The valence and conduction bands of K₂Au₂SnS₄ are separated by 2.78 eV.

The conduction band of KNiF₃ lies 6.2 eV above its valence band.

K₂TiCu₂S₄'s bandgap is around 2.04 eV.

Consider Y₂Ir₂O₇, which has a bandgap of about 0.4 eV.

In₃Ir is a metal ($E_g$ = 0 eV).

Nb₃Ir is a metal, with no bandgap.

IrSe₂'s bandgap is 1.0 eV.

For UPt₄Ir, the bandgap is zero.

Ir₂Sc is a metal ($E_g$ = 0 eV).

Ir₃Si₅ has a 1.2 eV bandgap.